Laboratory data

AgGaS2 (I-42d) by measurement -> electronic permittivity 5.7
SiC (P63mc, film, 4H polytype, in the basal plane) by measurement -> electronic permittivity 6.6